Values from experiment

Researchers measured BaF2 (Fm-3m, 300 K) and found that its thermal conductivity is 6.8 W/(m K).